| Crystal | Band-gap energy (eV) |
|---|---|
| NaFe(WO4)2 | 2.3 |
| CsNbWO6 | 3.5 |
| Xe | 9.3 |
| YMnO3 | 1.28 |
| YRuB2 | 0 |
| Y6Si2.5S14 | 2.4 |
| YOF | 7.2 |
| YCr6Ge6 | 0 |
| Cu3YSe3 | 0.88 |
| Y3GaO6 | 5.49 |